RbCdCO3F is known to have a forbidden gap of approximately 5.35 eV.

The forbidden gap of rubidium calcium trifluoride is about 10.9 eV.

The forbidden gap in Sn3PO5F amounts to 3.62 eV.

The valence and conduction bands of nickel fluoride are separated by approximately 9.0 eV.